Table 8. Band gap of some solids
Material	E_g (eV)
C16H24Br2Cl2CuN2	2.09
CaZn2N2	1.9